CuIn0.9Ga0.1S0.2Se1.8 (I-42d, optical absorption, 295 K) by measurement -> band gap 1.08 eV
Li0.953Zn0.047NbO3 (R3c, optical absorption edge, 298 K) by measurement -> band gap 3.83 eV
CdSe0.8Te0.2 (P63mc, film, optical absorption) by measurement -> band gap 1.56 eV
LiAsSe2 (Cc, powder) by measurement -> band gap 1.06 eV